UPt4Au is metallic, so its energy gap is 0 eV. UBi2 is metallic, so its energy gap is 0 eV. U2Pd2In has no energy gap: it is a metal. UB2 has an energy gap of 0 eV. It is a metal.